CH4N2O is an insulator with a band gap of 6.18 eV.

For C14H10, the band gap is approximately 3.9 eV.

C14H14N2O2 is a semiconductor whose band gap is approximately 2.5 eV.

The conduction band of C26H16 lies 1.4 eV above its valence band.

C5H6IN3O2 exhibits a band gap of 2.53 eV.

H2 is an insulator. Its band gap is 15.0 eV.